The conduction band of Hg₃Se₂Cl₂ lies approximately 3.2 eV above its valence band.

The forbidden gap of Cd₄HgTe₅ is approximately 1.05 eV.

What is the forbidden gap of CaHg? It has none, as it is a metal.

Tl₂Hg₃Te₄ exhibits a forbidden gap of 0.9 eV.